Li₆PS₅I is characterized by a forbidden gap of 3.91 eV. Tl₆SI₄'s forbidden gap is 2.04 eV. For lanthanum oxyiodide (LaOI), the forbidden gap is 4.82 eV. Silver orthoperiodate (Ag₅IO₆) has a forbidden gap of about 1.4 eV.